Band gap
- CaHg₃: 0 eV
- Ca₃WO₆: 3.6 eV